Ag2GeO3's band gap is approximately 1.8 eV.

The band gap of Sm4Se3O4 is about 1.9 eV.

It takes 1.0 eV to lift an electron across the band gap of YTiO3.

Sr2ZnMoO6 is a semiconductor. Its band gap is 2.7 eV.